Cd0.5Ca0.5O
Band-gap energy: 2.83 eV

CuBi(WO4)2
Band-gap energy: 1.8 eV